In0.821Ga0.179As is a semiconductor with a bandgap of 0.54 eV.

For Li₂Ga₂GeS₆, the bandgap is 3.51 eV.

The bandgap in Zn0.9Ga0.1N0.1O0.9 amounts to 2.82 eV.

UGa₃ has a bandgap of 0 eV. It is a metal.

UPtGa has no bandgap: it is a metal.

Al0.2Ga0.8Sb possesses a bandgap of 0.94 eV.

Ga₂Sn₂S₅ is a semiconductor with a bandgap of 2.14 eV.

For LiGaGe₂Se₆, the bandgap is approximately 2.64 eV.

Ga₂O₃ (β) is known to have a bandgap of 4.85 eV.

The accepted value for the bandgap of KGaSnS₄ is approximately 2.1 eV.